The band gap of CdAlInS₄ is around 3.2 eV. The band gap of CdCr₂Se₄ (1.3 eV) is narrower than that of CdSnSBr₂ (2.72 eV). What is the band gap of CdCl₂? It is approximately 6.4 eV.